BaHf0.331Zr0.669S3
Energy gap: 1.88 eV

Cu2Ga2.4ZnS5.6
Energy gap: 2.3 eV

LiInS2
Energy gap: 3.57 eV

Li2EuGeS4
Energy gap: 2.54 eV